La5Rh4 is a metal, with no band gap.

It takes 9.7 eV to lift an electron across the band gap of LaF3.

LaInPt has no band gap: it is a metal.

LaNi is a metal (E_g = 0 eV).

LaH3 is a semiconductor. Its band gap is approximately 1.87 eV.

The band gap in LaTiO3 amounts to about 0.2 eV.